compound, source, elastic constant C44 [GPa]
Ho2Ti2O7 (Fd-3m), measured, 97.65
Al2FeO4 (Fd-3m), measured, 133.5